ScB₂ is a metal ($E_g$ = 0 eV). ScGa₃ is a metal, with no band gap. ScGe₂ has a band gap of 0 eV. It is a metal. Sc₃Rh has a band gap of 0 eV. It is a metal.